Reported measurements

## YNi (P21/c)
Experimental results
unit cell: 20.2 Å³ per atom

## C10H8N6 (P21, 172 K)
Experimental results
unit cell: a = 5.54 Å, b = 8.93 Å, c = 10.29 Å

## YB12 (Fm-3m)
Experimental results
unit cell: a = 7.5 Å

## C3H4N4O3 (P21/c, 150 K)
Experimental results
unit cell: a = 8.61 Å, b = 6.4 Å